Bandgap
- rhenium: 0 eV
- La4Re6O19: 0 eV
- ReSi1.75: 0.15 eV
- Re3Si5Y2: 0 eV
- Re2Zr: 0 eV
- Rh2O3 (I): 1.4 eV